For LaAl3Pd2, the bandgap is zero. It takes 2.8 eV to lift an electron across the bandgap of LaSF. For AlLa, the bandgap is zero. La5Si3 is a metallic conductor, and has no bandgap. It takes 3.5 eV to lift an electron across the bandgap of LaVO4. La3Ni2B2N3 has a bandgap of 0 eV. It is a metal.